The energy gap is 3.71 eV for H4Pb3C4Br4O4, 5.6 eV for Y2O3, 5.49 eV for Y3GaO6 and 3.25 eV for TeO3.